Na2Ta4O11 is a wide-gap material. Its bandgap is 4.3 eV.

What is the bandgap of Na2In2GeSe6? It is around 2.47 eV.

Na2Zn2S3 is known to have a bandgap of about 3.6 eV.

With a bandgap of 4.5 eV, NaYbO2 is a wide-gap material.

Another example is Na2In2SiS6, with a bandgap of around 3.27 eV.

The valence and conduction bands of Na2ZnSn2S6 are separated by around 2.71 eV.

NaHfCuS3 (Eg = 1.5 eV) is a semiconductor.

Na2MgPb has no bandgap: it is a metal.

The bandgap in NaIn5S8 amounts to 2.4 eV.

The bandgap in Na2In2GeS6 amounts to 3.17 eV.